RuTi
Bandgap: 0 eV

RuS1.95
Bandgap: 1.36 eV